The bandgap of Bi12SnO20 is 2.86 eV. Ca5Bi2(NH)2 is a semiconductor with a bandgap of around 0.94 eV. What is the bandgap of Bi2Pd? It has none, as it is a metal. Bi2Te3 possesses a bandgap of about 0.15 eV.